What is the band gap of zirconium (Zr)? It has none, as it is a metal. Ti0.75Zr0.25 has no band gap: it is a metal.